Values from experiment

K2PaF7 (C2/c) by measurement -> unit cell 15.44 Å³ per atom